Experimental results

Measurements on BaMnSb2 (I4/mmm, at 4 K, by neutron diffraction, on a single crystal, for Mn) yield an ordered moment of 3.95 μB.
Measurements on Mn3As2 (C2/m, give or take 0.13, the largest of four Mn sites, at 3 K, by neutron diffraction, on a powder, for Mn) yield an ordered moment of 4.48 μB.
By experiment, one obtains for La2O2Mn2OSe2 (I4/mmm, powder, tetragonal layered, for Mn) an ordered moment of 4.5 μB.
Measurements on KMoPClO5 (C2/m, powder, for Mo, 1.5 K) yield an ordered moment of 0.54 μB.
Measurements on Fe3Ge (P63/mmc, hexagonal kagome, Mn3Sn type, for Fe) yield an ordered moment of 2 μB.
By experiment, one obtains for VPO4 (Cmcm, at 2 K, by neutron diffraction, on a powder, for V) an ordered moment of 0.8 μB.
By experiment, one obtains for SrV2(PO5)2 (Fdd2, powder, for V, 1.8 K) an ordered moment of 0.9 μB.
By experiment, one obtains for LaFeAsO0.955F0.045 (Cmme, doped, orthorhombic low-temperature phase, for Fe, 2 K) an ordered moment of 0.32 μB.
By experiment, one obtains for Tb3Co11B4 (P6/mmm, for Tb) an ordered moment of 8.5 μB.
By experiment, one obtains for RbMnSb (P4/nmm, powder, for Mn, 9.9 K) an ordered moment of 4.22 μB.
Measurements on BaMoP2O8 (C2/m, powder, monoclinic yavapaiite-type, for Mo, 1.5 K) yield an ordered moment of 1.42 μB.
Measurements on FePt3 (Pm-3m, in the phase with alternating ferromagnetic (110) sheets, on a bulk sample, for Fe) yield an ordered moment of 3.3 μB.